The band gap in BaSF amounts to about 2.7 eV.

Consider RbF, which has a band gap of 10.3 eV.

With a band gap of about 13.7 eV, LiF is an insulator.

NaF is an insulator whose band gap is about 11.5 eV.

Another example is MnF₂, with a band gap of around 9.0 eV.

Another example is SbF₃, with a band gap of approximately 4.3 eV.

Pb₂Ti₄O₉F₂ has a band gap of approximately 3.0 eV.

The band gap is 10.4 eV in LiSrAlF₆, against 8.0 eV in CdF₂.

The band gap of C₁₆H₂₂Br₆F₂N₂Sn is about 2.58 eV.